Values from experiment

compound & method & band gap [eV] \\
\hline
GaSe (R3m) & experiment & 2.0 \\